Laboratory data

Li2Si2O5 (Ccc2, powder, 298.15 K) was studied experimentally, and its formation enthalpy equals -2560 kJ/mol.
LaCl3 (P63/m, powder) was studied experimentally, and its formation enthalpy equals -1072 kJ/mol.
As measured, Rb2SnCl6 (Fm-3m, powder, 298 K) is found to have a formation enthalpy of -1529 kJ/mol.
As measured, PuBrO (P4/nmm, 298.15 K) is found to have a formation enthalpy of -870.1 kJ/mol.
Cs2ThCl6 (P-3m1, 298 K) was studied experimentally, and its formation enthalpy equals -2128 kJ/mol.
AuPb3 (I-42m, 298 K) was studied experimentally, and its formation enthalpy equals -6.399 kJ/mol.
As measured, BaCO3 (Pnma, at 298 K) is found to have a formation enthalpy of -1213 kJ/mol.
RbBF4 (Pnma, 298.15 K) was studied experimentally, and its formation enthalpy equals -1880 kJ/mol.